PtTh has no bandgap: it is a metal.

The bandgap of Ir₂Th is 0 eV, as it is metallic.

RhTh is a metallic conductor, and has no bandgap.

ThSi₂ has no bandgap: it is a metal.

The bandgap of B₆Th is 0 eV, as it is metallic.

Os₃Th₇ is a metal, with no bandgap.

ThTeO is characterized by a bandgap of around 1.45 eV.

The bandgap of ThO₂ is 5.75 eV.

The bandgap of B₂Ru₃Th is 0 eV, as it is metallic.

Rh₃Th₇ is a metal ($E_g$ = 0 eV).